Some typical values of the band gap are 3.9 eV for Ca2CdTeO6, 2.95 eV for Al2CdSe4, 2.52 eV for cadmium thiogermanate, 1.64 eV for Cd0.95Be0.05Te, 2.45 eV for Cs2Cd3Te4, 0.16 eV for Cd0.2595Hg0.7405Te, 2.5 eV for Zn0.07Cd0.93S, 1.17 eV for cadmium tin diphosphide (CdSnP2), 2.72 eV for CdSnSBr2 and 6.4 eV for cadmium(II) chloride.